| Compound | E_g (eV) |
|---|---|
| Sr2Ni0.2Zn0.8TeO6 | 4.05 |
| Li2TeS3 | 1.95 |